Ge0.914Sn0.086
Band gap: 0.59 eV

ZnGeAs2
Band gap: 1.15 eV

ZnGa2GeN4
Band gap: 3.02 eV

TaGeSi
Band gap: 0 eV